Laboratory data

Measurements on LaAl20Cr2 (Fd-3m, 298 K) yield a unit cell of a = 14.55 Å, 16.7 Å³ per atom.
Measurements on Cs2WO1.08Cl4.92 (Fm-3m, 100 K) yield a unit cell of a = 10.23 Å.
Measurements on C12H18Cd2Cl4N6S2 (P-1, 150 K) yield a unit cell of a = 7.74 Å, b = 8.69 Å, c = 8.76 Å.
Measurements on MgH4Cl2O2 (C2/m, 298 K) yield a unit cell of 12.7 Å³ per atom.